PbBi2O6 is known to have a band gap of approximately 1.92 eV. La2PbSe4 is a semiconductor with a band gap of 1.26 eV. Pb0.6Ge0.4Se (E_g = 0.4 eV) is a narrow-gap material. Pb4Pt is metallic, so its band gap is 0 eV. E_g(Pb7Sb8S19) = 1.4 eV. It takes about 3.5 eV to lift an electron across the band gap of PbSnF4. How wide is the band gap in PbCO3? It's 4.4 eV. The band gap in CuPbAsS3 amounts to about 1.33 eV. The valence and conduction bands of RbPb2Br5 are separated by 3.51 eV. The band gap of Pb0.94Ge0.06Se is approximately 0.28 eV.